Measured properties

formula, source, value [GPa]
"CdS (F-43m, nanostructure): Approximate pressure at which ball-milled zinc-blende CdS nanoparticles transform to the rock-salt phase on compression (nanoparticles; much higher than the roughly 3 GPa of bulk CdS)", lab-measured, 6
"Fe (Im-3m): Onset pressure of the bcc to hcp transformation of iron on static loading, seen as a sharp rise in electrical resistance; hcp forms above it", lab-measured, 13.3
"Si3N4 (P63/m, powder): Approximate pressure at which beta-Si3N4 transforms reversibly to delta-Si3N4 on compression at room temperature", lab-measured, 41
"LaSb (Fm-3m): Pressure of the cubic (rock-salt) to tetragonal structural transition of LaSb on compression, approximate, coinciding with the onset of superconductivity in electrical transport", lab-measured, 10.8